Another example is YZnAsO, with a band gap of about 1.9 eV. Yttrium bismuthide is a metal ($E_g$ = 0 eV).